It takes 4.0 eV to lift an electron across the band gap of barium monoxide.

The valence and conduction bands of Ge0.969Ga0.026Mo0.005O2 are separated by 4.6 eV.